Laboratory data

- In4Se3 (Pnnm, powder): Sulfur content x in In4Se3-xSx (S atoms per formula unit, replacing Se) above which samples were heterogeneous rather than single-phase, in a survey of 0 < x < 3: value (experimental) 1 S atoms per formula unit